For Zn0.24Ga0.76N0.76O0.24, the band gap is 2.78 eV.

CoC2(SN)2 is characterized by a band gap of about 3.2 eV.